Take the energy gap of CuTeI to be 1.4 eV.

$E_g$(C16H24Cl4CuN2) = 2.53 eV.